NbI5 exhibits a band gap of approximately 1.0 eV. Pb3Nb2O8 is known to have a band gap of about 2.72 eV. Another example is SrNbO2N, with a band gap of approximately 1.8 eV. Take the band gap of Na0.5Bi2.5Nb2O9 to be 3.46 eV. The valence and conduction bands of GaNb4S8 are separated by about 0.13 eV. NiNb2O6 is characterized by a band gap of about 2.2 eV.